Table 3. Band-gap energy of some solids
Material	Eg (eV)
Ce₂O₃	2.4
LiNiO₂	0.4
FeCr₂O₄	2.5
BiPO₄ (P21/c)	3.85